With a forbidden gap of 1.82 eV, Co(SbO₃)₂ is a semiconductor.

NaRhO₂ has a forbidden gap of 1.8 eV.